| Material | Energy gap (eV) |
|---|---|
| copper iodide | 3.0 |
| copper indium selenide (CuInSe2) | 1.02 |
| CuV2S4 | 0 |
| Sr2ZnCu2(SO)2 | 2.7 |
| EuErCuS3 | 1.93 |
| EuCuAs | 0 |
| Cu3AsS4 | 1.24 |
| ZnCu1.6Ag0.4SnSe4 | 0.95 |
| Cu2.09Zn1.06Ge0.95Se4 | 1.31 |
| InCuSeS | 1.2 |